LaFS0.81Se0.19 is characterized by a forbidden gap of 2.53 eV.

For thulium sesquisulfide (Tm2S3), the forbidden gap is around 2.43 eV.

BaFe2S3 exhibits a forbidden gap of around 0.16 eV.

The forbidden gap of cerium monosulfide is 0 eV, as it is metallic.